Researchers measured Eu2VO4 (I4/mmm) and found that its unit cell is a = 3.855 Å, c = 12.455 Å, 13.22 Å³ per atom. When CuGa0.5Al0.5O2 (Pna21) is measured, the unit cell is a = 5.404 Å, b = 6.55 Å, c = 5.234 Å. Researchers measured Cu2CoGeS4 (I-42m, powder) and found that its unit cell is a = 5.296 Å, c = 10.471 Å. When Pr2CuSi3 (P6/mmm) is measured, the unit cell is a = 4.052 Å, c = 4.255 Å.